| Crystal | Band gap (eV) |
|---|---|
| PbSb | 0 |
| Pb2Ru2O6.5 | 0 |
| InPb | 0 |
| Pb0.67La0.22TiO3 | 3.26 |
| lead(II) iodide (PbI₂) | 2.32 |
| Pb₂Ti₄O₉F₂ | 3.0 |
| PGO (Pb₅Ge₃O₁₁) | 3.2 |
| Pb2.2Sn0.8O4 | 2.5 |
| PbBiO₂Cl | 2.55 |
| V₂PbO₆ | 2.6 |